Cd0.56Mg0.44Se is characterized by a band gap of 2.7 eV.

Another example is CdEr2S4, with a band gap of around 1.8 eV.

LaCd3P3 has a band gap of 0.73 eV.

CdS (wurtzite) has a band gap of 2.42 eV.